CuGaSnSe4 (Eg = 1.42 eV) is a semiconductor. SrGa2S4 is known to have an energy gap of 4.4 eV. With an energy gap of around 1.93 eV, TlGaSe2 is a semiconductor. For GaP0.5As0.5, the energy gap is around 2.03 eV. LaCuGa3 is a metal (Eg = 0 eV). Ga0.75In0.25Sb is a semiconductor. Its energy gap is approximately 0.5 eV.